Band gap
- FePS: 0.25 eV
- As0.7P0.3: 0.28 eV